The band gap in Mg3Sb1.1Bi0.9 amounts to approximately 0.24 eV.

For barium magnesium tetrafluoride, $E_g$ = 9.5 eV.